InPb is a metallic conductor, and has no band gap.

Take the band gap of CsPbBr1.8Cl1.2 to be 2.53 eV.